Nd2Se3 is characterized by a band gap of about 1.6 eV.

What is the band gap of NdSF? It is about 2.6 eV.

NdInO3 is a wide-gap material. Its band gap is 4.13 eV.

For Nd2S3, E_g = 2.65 eV.